What is the bandgap of Ag₂BaGeS₄? It is 2.12 eV. Germanium diiodide's bandgap is 2.59 eV. YFe₂Ge₂ has a bandgap of 0 eV. It is a metal. The valence and conduction bands of Bi₁₂GeO₂₀ are separated by about 3.25 eV. The conduction band of rubidium germanium bromide lies 2.74 eV above its valence band. Niobium digermanide (NbGe₂) is a metallic conductor, and has no bandgap.